The gap is 1.8 eV for silver chromate (Ag2CrO4), 0 eV for AgTe4Au, 2.43 eV for silver orthothiophosphate (Ag3PS4), 1.68 eV for silver chromium dioxide (AgCrO2), 0 eV for LaAgSb2, 3.55 eV for TaAgSe2O7, 1.1 eV for AgTlS2, 0 eV for CeAgSb2, 1.5 eV for Ag0.65Bi0.45I2 and 1.95 eV for Ag0.5In0.5ZnS2.